With a band gap of around 4.03 eV, Li₂W₂O₇ is a wide-gap material.

LiLu(MoO₄)₂ (Eg = 3.58 eV) is a wide-gap material.